PbS0.5Se0.5 is a narrow-gap material with a band gap of about 0.33 eV.

It takes 1.8 eV to lift an electron across the band gap of Pb₅S₂I₆.

It takes about 0.15 eV to lift an electron across the band gap of NiS.

Take the band gap of Cd(LuS₂)₂ to be 2.5 eV.